NaInO₂ possesses a bandgap of around 3.9 eV. The bandgap in K₄Ce₂Ta₁₀O₃₀ amounts to 2.3 eV. The bandgap in Dy₂O₃ amounts to approximately 5.0 eV. The bandgap in LaTaON₂ amounts to 2.0 eV. BaZrO₃'s bandgap is 5.3 eV. Ca0.999Eu0.001MgSi2O6 (Eg = 7.9 eV) is an insulator. LaLuO₃ has a wider bandgap (5.6 eV) than LaMg0.6667Ta0.3333O3 (4.6 eV). Another example is Ca₂V₂O₇, with a bandgap of around 2.67 eV. How wide is the bandgap in CsZn0.25W1.75O6? It's around 3.5 eV.